What is the band gap of Cs2ZnSn3Se8? It is 2.12 eV.

Eu(ZnAs)2 has a band gap of around 1.12 eV.

ZnAl2Se4 is a wide-gap material with a band gap of 3.5 eV.

The conduction band of ZnGa6Pb5S15 lies approximately 2.32 eV above its valence band.